Gd₂CuO₄ has a 1.41 eV band gap. What is the band gap of NiO? It is about 3.85 eV. For CaFeSeO (Pnma), the band gap is 1.83 eV. ZnSb₂O₆ possesses a band gap of 3.38 eV. BiO₂ and Pb2.2Sn0.8O4 have band gaps of 2.0 and 2.5 eV, respectively. For LaMg0.6667Ta0.3333O3, Eg = 4.6 eV. Y₂Ir₂O₇ possesses a band gap of approximately 0.4 eV. How wide is the band gap in NaNbO₃? It's about 3.4 eV. It takes 3.25 eV to lift an electron across the band gap of TeO₃.